When USi2Rh2 (I4/mmm, in ferromagnetic sheets that alternate along c, at 4.2 K, by neutron diffraction, on a polycrystal) is measured, the magnetic order is antiferromagnetic.
Researchers measured YCo5 (P6/mmm, powder, CaCu5-type hexagonal) and found that its magnetic order is ferromagnetic.
Researchers measured B6Co12La (R-3m, in an incommensurate conical structure) and found that its magnetic order is ferromagnetic.
Researchers measured CeZn11 (I41/amd, tetragonal) and found that its magnetic order is antiferromagnetic.
Researchers measured Rh2MnGe (Fm-3m) and found that its magnetic order is ferromagnetic.
Researchers measured Ba2PrCu3O7 (Pmmm, of the Pr moments, by neutron diffraction, on a polycrystal, for Pr) and found that its magnetic order is antiferromagnetic.
When Cs3Fe2Cl9 (P63/mmc, powder, hexagonal, 1.6 K) is measured, the magnetic order is antiferromagnetic.
When Ca2Ru2O7 (Fd-3m, with spins that freeze as a glass below 23 K, down to 2 K, from the magnetic susceptibility, on unoriented single crystals) is measured, the magnetic order is none.